{"formula": "Al0.175Ti0.275V0.275Nb0.275 (Im-3m, bcc solid solution)", "source": "measured", "unit cell": "a = 3.19 Å"}
{"formula": "Mo3N2O10 (Pnma)", "source": "measured", "unit cell": "a = 13.18 Å, b = 7.59 Å, c = 9.29 Å, 15.5 Å³ per atom"}
{"formula": "CaV3O7 (Pnma, 150 K)", "source": "measured", "unit cell": "a = 10.42 Å, b = 10.37 Å, c = 5.29 Å, 13.0 Å³ per atom"}
{"formula": "Yb4Cu2Sn5 (Pmmn, 293 K)", "source": "measured", "unit cell": "a = 4.41 Å, b = 13.89 Å, c = 8.83 Å, 24.6 Å³ per atom"}
{"formula": "C4H16N2PdBr4 (Cmce, orthorhombic room-temperature phase, 295 K)", "source": "measured", "unit cell": "a = 18.46 Å, b = 7.32 Å, c = 9.84 Å"}
{"formula": "Ca2Ge7O16 (Pba2)", "source": "measured", "unit cell": "a = 11.34 Å, b = 11.34 Å, c = 4.64 Å, 11.9 Å³ per atom"}
{"formula": "RuC4O4 (P21/c, 100 K)", "source": "measured", "unit cell": "15.3 Å³ per atom"}
{"formula": "Fe (Fm-3m)", "source": "measured", "unit cell": "a = 3.59 Å, 11.6 Å³ per atom"}
{"formula": "CeMoClO4 (Pc, 297 K)", "source": "measured", "unit cell": "15.7 Å³ per atom"}
{"formula": "YGaO3 (P63cm)", "source": "measured", "unit cell": "a = 6.07 Å, c = 11.62 Å"}
{"formula": "Dy2Pd1.25Ge2.75 (P6/mmm)", "source": "measured", "unit cell": "a = 4.23 Å"}
{"formula": "Ba2Zn2ClF7 (P21/m)", "source": "measured", "unit cell": "15.9 Å³ per atom"}
{"formula": "PrPt5 (P6/mmm)", "source": "measured", "unit cell": "a = 5.35 Å, c = 4.38 Å, 18.1 Å³ per atom"}
{"formula": "CH8AsN3O4 (P21/c, 295 K)", "source": "measured", "unit cell": "a = 6.16 Å, b = 13.71 Å, c = 7.72 Å"}
{"formula": "PrMnO3 (Pnma, 295 K)", "source": "measured", "unit cell": "a = 5.82 Å"}
{"formula": "LaPd2Sb2 (P4/nmm, polycrystal)", "source": "measured", "unit cell": "a = 4.57 Å, c = 10.27 Å"}
{"formula": "K2ZnS2 (Ibam, powder, 300 K)", "source": "measured", "unit cell": "b = 12.58 Å"}
{"formula": "Sr3Ir2O7 (Ccce)", "source": "measured", "unit cell": "b = 20.92 Å"}
{"formula": "GdMn2SiGe (I4/mmm, 295 K)", "source": "measured", "unit cell": "a = 3.98 Å, c = 10.62 Å"}
{"formula": "BiRh (P63/mmc)", "source": "measured", "unit cell": "a = 4.09 Å, c = 5.66 Å, 20.6 Å³ per atom"}
{"formula": "CeNi4Mn (F-43m, powder, cubic MgCu4Sn-type, 300 K)", "source": "measured", "unit cell": "a = 6.99 Å"}
{"formula": "C14H16AuS6 (P-1, 293 K)", "source": "measured", "unit cell": "11.9 Å³ per atom"}
{"formula": "GaSnBO4 (Pnma, powder)", "source": "measured", "unit cell": "a = 7.28 Å"}
{"formula": "Sc1.95Cr0.05Si2O7 (C2/m, 295 K)", "source": "measured", "unit cell": "a = 6.5 Å, b = 8.49 Å, c = 4.67 Å"}